Measured properties

When ErFe4Cu3O12 (Im-3, 300 K) is measured, the unit cell is a = 7.31 Å, 9.8 Å³ per atom.
When Mg2Zn11 (Pm-3) is measured, the unit cell is a = 8.55 Å, 16.0 Å³ per atom.